Ba3Sc2Cu2S2O5
Energy gap: 3.27 eV

LiIn2CuSe4
Energy gap: 1.5 eV

RbCuZrS3
Energy gap: 1.44 eV

Cu2BaGeSe4
Energy gap: 1.88 eV